The conduction band of Cu2.07Zn1.06Ge0.86Si0.10Se4 lies around 1.36 eV above its valence band. Take the band gap of Cu0.65Ga0.615Ge0.375S2 to be approximately 2.36 eV.